The band gap is 0.7 eV for NaSn0.5Mn0.5S2, 3.6 eV for Mg0.457Mn0.543SiN2, 0 eV for Mn3Sn and 0.7 eV for Mn15Si26.